Table 5. Band gap of some solids
Material	$E_g$ (eV)
Rb2Gd4Cu4S9	1.94
Tl2Au4S3	1.63
Cu2SiS3	2.56
lanthanum molybdenum sulfide (LaMo6S8)	0